Measured properties

- Na2BSO4F3 (P-1, powder): highest zone-centre phonon (experimental) 1236 cm⁻¹
- PtN2 (Pa-3): highest zone-centre phonon (experimental) 892 cm⁻¹
- BaNi2As2 (I4/mmm, tetragonal ThCr2Si2-type, 300 K): highest zone-centre phonon (experimental) 235.2 cm⁻¹
- K3CrO8 (I-42m, powder): highest zone-centre phonon (experimental) 919 cm⁻¹
- Mn3Si2Te6 (P-31c, trigonal P-31c, 100 K): highest zone-centre phonon (experimental) 486.7 cm⁻¹
- Pr2Ir2O7 (Fd-3m, pyrochlore): highest zone-centre phonon (experimental) 612 cm⁻¹
- C16H8I2N2O2 (P21/c, powder): highest zone-centre phonon (experimental) 3289 cm⁻¹
- ZrO2 (P42/nmc, powder, tetragonal): highest zone-centre phonon (experimental) 648 cm⁻¹
- CaCN2 (R-3m, powder): highest zone-centre phonon (experimental) 2031 cm⁻¹
- C10H22 (P-1, 193.15 K): highest zone-centre phonon (experimental) 2965 cm⁻¹
- ZnGa2Se4 (I-4): highest zone-centre phonon (experimental) 259 cm⁻¹
- CaV2O5 (Pmmn): highest zone-centre phonon (experimental) 956 cm⁻¹
- Sn (Fd-3m, film, alpha-Sn, diamond structure): highest zone-centre phonon (experimental) 197 cm⁻¹
- Li2IrO3 (Fddd, orthorhombic hyperhoneycomb, 300 K): highest zone-centre phonon (experimental) 661 cm⁻¹
- PbSO3 (P21/m): highest zone-centre phonon (experimental) 935 cm⁻¹
- Bi2Te2.7Se0.3 (R-3m, tetradymite-type trigonal): highest zone-centre phonon (experimental) 136.5 cm⁻¹